Measured properties

Experiments find that Sb2O3 (Pccn) has a unit cell of a = 4.9 Å, b = 12.449 Å, c = 5.41 Å, 16.50 Å³ per atom.
Experiment gives GeH16C4I4N2O2 (Pnma, 150 K) a unit cell of a = 13.069 Å, b = 19.351 Å, c = 6.103 Å, 13.30 Å³ per atom.